Some typical values of the bandgap are 1.12 eV for Si, 0 eV for SmCo9Si4, 2.6 eV for Si6O3H6, 3.71 eV for LiLaSiS4, 0.34 eV for OsSi, 0 eV for CeCu2Si2, 0.62 eV for Si2Sb2Te5, 2.03 eV for MgSiP2, 0 eV for Ni3Si and 0 eV for U3Si.